Table 9. Band gap of some solids
Material	E_g (eV)
CuGa0.95In0.05S2	2.41
InP	1.35
CuGa0.25In0.75Se2	1.13
Ga0.2In0.8P	1.54